For Bi₃Ni, the bandgap is zero. The bandgap of NiAl is 0 eV, as it is metallic. The valence and conduction bands of Li₂NiSn₃S₈ are separated by about 1.35 eV. Take the bandgap of Ne to be approximately 21.58 eV. NdO is a metallic conductor, and has no bandgap. Nd₄InSbS₉ (Eg = 2.12 eV) is a semiconductor. Another example is NdTe₂, with a bandgap of about 0.48 eV. CsNdTa₂O₇'s bandgap is about 4.4 eV. With a bandgap of 3.66 eV, Nd₃WO₆Cl₃ is a wide-gap material. Consider RbNdTa₂O₇, which has a bandgap of 4.54 eV.